Sodium tetrathiovanadate and Na6CdS4 have bandgaps of 2.1 and 2.92 eV, respectively.

The valence and conduction bands of Na2SrGeS4 are separated by 3.8 eV.

The bandgap in NaInS0.5Se1.5 amounts to 2.48 eV.